strontium magnesium molybdenum oxide
Band gap: 2.7 eV

Bi2Mo2O9
Band gap: 3.1 eV